formula	value (lab-measured) [K]
MnSi (P213): Helimagnetic ordering temperature of Mn-rich MnSi grown from a Mn(1+x)Si feed with nominal x = 0.02 (stoichiometry near x = 0.015), where Mn-on-Si antisites are inferred to dominate; lowered from 28.9 K in the near-stoichiometric x = 0.01 crystal	27.4
Fe2B (I4/mcm): Ferromagnetic Curie temperature of Fe2B with 20% of the Fe replaced by Co, (Fe0.8Co0.2)2B; it falls with more Co	966
LaGaO3 (Pnma, powder): Temperature of the first-order orthorhombic (Pbnm, below) to rhombohedral (R-3c, above) transition of LaGaO3 with 15% of the Ga replaced by Al, lowered from about 430 K without Al (approximate; the paper's text and conclusions give 180 K, its abstract 165 K)	180
SnTe (Fm-3m): Approximate ferromagnetic Curie temperature of SnTe with 12% of Sn replaced by Mn	14
Cr2FeS4 (Fd-3m, polycrystal): Ferrimagnetic ordering (Néel) temperature of FeCr2S4 with no intended Fe vacancies (x = 0), the reference for an Fe-deficient Fe1-xCr2S4 series	172
Zr(MnSn)6 (P6/mmm, powder): Néel temperature (antiferromagnetic order) of ZrMn6Sn5.8In0.2, with In in place of 3.3% of the Sn; 580 K without In	560
MnFe2Si (Fm-3m, polycrystal): Re-entrant transition temperature, below which the ferromagnet gains an antiferromagnetic (canted) component, in MnFe1.95Co0.05Si (2.5% of the Fe replaced by Co), down from 60 K in undoped MnFe2Si	43
In2FeS4 (Fd-3m, powder): Curie-Weiss temperature of FeIn2S4 from data between 77 K and room temperature; negative means net antiferromagnetic exchange between Fe spins	-122
Fe3GeTe2 (P63/mmc): Ferromagnetic Curie temperature of Fe3-δGeTe2 with δ = 0.41 Fe vacancies per formula unit	138
TaSe2 (P63/mmc): Commensurate charge-density-wave ordering temperature (√13 × √13 superstructure) of bulk TaSe2 in the octahedral 1T form, against 90 K for the commensurate 3 × 3 order of the 2H form	473
Sb2Te3 (R-3m, film): Ferromagnetic Curie temperature of Sb1.58Cr0.42Te3 (easy axis along c)	125
VSb2O5 (C2/c, powder): Antiferromagnetic exchange constant J/k between neighbouring V4+ spins (S = 1/2) along the chains parallel to c, from a uniform Heisenberg-chain fit to the susceptibility (H = J sum of Si.Sj, positive J favours antiparallel spins; uncertainty 5 K)	245